For OsB2, the band gap is zero.

OsW has no band gap: it is a metal.

The band gap of Os is 0 eV, as it is metallic.

Eg(NaOsO3) = 0.1 eV.